HgMg3
Energy gap: 0 eV

Cu2MgSiS4
Energy gap: 3.2 eV

dicalcium magnesium disilicate (Ca2MgSi2O7)
Energy gap: 7.0 eV

LiLaMgWO6
Energy gap: 3.7 eV

magnesium tin nitride (MgSnN2)
Energy gap: 2.3 eV

MgZn3Te4
Energy gap: 2.4 eV